Cs2FeAgCl6
Bandgap: 1.55 eV

Pb2Pd(SeO3)2Cl2
Bandgap: 1.96 eV

Bi4ClI3O4
Bandgap: 1.81 eV

Cs2SnI0.43Cl5.57
Bandgap: 3.32 eV

mercuric chloride (HgCl2)
Bandgap: 4.4 eV

Cs2SnCl5.77Br0.23
Bandgap: 4.63 eV